Values from experiment

| formula | saturation moment per atom [μB], lab-measured |
|---|---|
| Co2CrGa (Fm-3m) | 0.7525 |
| FeNi (Fm-3m) | 1.64 |
| Fe2MnGe (P63/mmc, 10 K) | 1.275 |
| MnNi0.9Cu1.1Sb (F-43m, LiMgPdSb-type cubic Heusler, 5 K) | 0.8925 |
| Mn2.2Fe0.8Sn (P63/mmc, 5 K) | 0.965 |
| Ba3Nb2CoO9 (P-3m1, powder, 0.64 K) | 0.14 |
| Ba0.5La0.5CoO3 (P4/mmm, 5 K) | 0.3 |
| YCo4B (P6/mmm, 4.2 K) | 0.45 |
| FeAu4 (Fm-3m, 5 K) | 0.52 |
| UAuBi2 (P4/nmm, 1.8 K) | 0.3125 |
| Gd2C (R-3m, anti-CdCl2-type layered rhombohedral, 2 K) | 5.2 |
| Zn0.06Fe2.9O4 (Fd-3m, nanostructure, inverse spinel, 5 K) | 0.6164 |
| FeCoNiPd (Fm-3m, 50 K) | 1.453 |
| PrFeNi4 (P6/mmm, 4.2 K) | 1.167 |
| CrBr3 (R-3, 2 K) | 0.7125 |
| Sr2CoSi2O7 (P-421m, 2 K) | 0.2917 |